Cd0.2995Hg0.7005Te has a 0.23 eV band gap. For BaHgSnS4, $E_g$ = 2.77 eV. Hg2Cl2 is a wide-gap material. Its band gap is about 3.5 eV. Hg3NbF6 is a metallic conductor, and has no band gap. The valence and conduction bands of Hg3Te2I2 are separated by 1.93 eV. Cs2HgGe3S8 is a wide-gap material with a band gap of 3.27 eV. $E_g$(K2HgSnSe4) = 2.01 eV. What is the band gap of Hg2Na? It has none, as it is a metal. Consider Cu2HgSnS4, which has a band gap of approximately 0.9 eV. Hg0.85Mn0.15Se possesses a band gap of 0.41 eV.